Another example is TlGaS2, with a forbidden gap of 2.45 eV. Li0.1Zn0.9Ge1.1Ga0.9N3 is a wide-gap material. Its forbidden gap is 3.1 eV.